Ba2InO3F has a 4.28 eV band gap.

Another example is InN, with a band gap of around 0.7 eV.

InP (Eg = 1.35 eV) is a semiconductor.

CeCoIn5 is a metal, with no band gap.